Some typical values of the energy gap are 0 eV for palladium silicide, 0.2 eV for palladium(II) selenide, 0 eV for Pd2ZrAl, 0 eV for PdSbTe, 0 eV for CePd2Al, 0.7 eV for palladium disulfide (PdS2), 0 eV for ScPdGe, 0 eV for SrPd2Bi2, 0.65 eV for PdSSe and 0.23 eV for ScPdSb.